Band gap
- Cu₂BaSiSe₄: 2.62 eV
- PbSe0.5Te0.5: 0.3 eV
- Ga₂Se₃ (sphalerite): 1.98 eV
- Mg(ScSe₂)₂: 2.3 eV